Another example is EuIr4In2Ge4, with a band gap of around 0.26 eV. The conduction band of CsEuAsS3 lies around 2.0 eV above its valence band.